Some typical values of the band gap are 0.3 eV for P (black), 2.2 eV for thallium tetrathiophosphate (Tl3PS4), 1.88 eV for Tl3Bi3(PS4)4, 1.37 eV for Na3InP2, 0 eV for thorium monophosphide, 1.29 eV for SrCd2P2, 1.0 eV for rhodium diphosphide (RhP2), 3.94 eV for ScV0.3P0.7O4, 1.0 eV for yttrium monophosphide and 0 eV for V3PN.